NaSbTe2
Band gap: 0.47 eV

Na6ZnSe4
Band gap: 3.0 eV

cesium sodium indium chloride (Cs2NaInCl6)
Band gap: 4.9 eV

NaAl(MoO4)2
Band gap: 4.5 eV

NaSnP
Band gap: 0.95 eV

Na2SrSiS4
Band gap: 3.87 eV

Na2In2SiS6
Band gap: 3.27 eV

Na0.5Bi2.5Nb2O9
Band gap: 3.46 eV

elemental sodium (Na)
Band gap: 0 eV

Bi0.5Na0.5TiO3
Band gap: 3.3 eV